Forbidden gap
- lead chlorofluoride (PbClF): 5.2 eV
- barium magnesium fluoride (BaMgF4): 9.5 eV
- EuFBiS2: 0 eV
- C16H22Cl6F2N2Sn: 4.24 eV
- Na3Sn2ClF6: 3.88 eV
- zinc(II) fluoride: 7.0 eV